Si0.096Ge0.882Sn0.022
Band-gap energy: 0.74 eV

Cu₂HgSnS₄
Band-gap energy: 0.9 eV

Ba3Sn0.87Bi2.13Se8
Band-gap energy: 0.79 eV

La₃SnGa₅O₁₄
Band-gap energy: 4.6 eV

Si0.046Ge0.945Sn0.009
Band-gap energy: 0.7 eV

TaIrSn
Band-gap energy: 2.4 eV